Bandgap
- Sr3AlSb3: 0.7 eV
- SrSn0.8Al0.2O3: 4.0 eV
- FeGa2.724Al0.276: 0.42 eV
- Al2(FeSi)3: 0.18 eV
- Am: 0 eV
- Ar: 14.2 eV